{"formula": "NaAgGa6Te10 (R32, ceramic, filled beta-Mn type, NaAgGa6Te10 type, 298 K)", "source": "measured", "longitudinal speed of sound [km/s]": 2.7}
{"formula": "SnO2 (P42/mnm, polycrystal)", "source": "measured", "longitudinal speed of sound [km/s]": 6.9}